UIrSi₃
Band gap: 0 eV

USb
Band gap: 0 eV

U₃F₁₂(H₂O)
Band gap: 3.8 eV

InRh₂U₂
Band gap: 0 eV

UPt₂Ge₂
Band gap: 0 eV

As₄U₃
Band gap: 0 eV